Another example is zinc monoantimonide (ZnSb), with a forbidden gap of 0.56 eV.

La2CuSbS5 is known to have a forbidden gap of 2.06 eV.

Lanthanum diantimonide (LaSb2) has a forbidden gap of 0 eV. It is a metal.

For Sb1.97Cr0.03Te3, the forbidden gap is approximately 0.17 eV.